Measured properties

As measured, YbV4O8 (P21/c, 50 K) is found to have a unit cell of 10.68 Å³ per atom.

As measured, C4H4BrO3 (P21/c, 293 K) is found to have a unit cell of 11.64 Å³ per atom.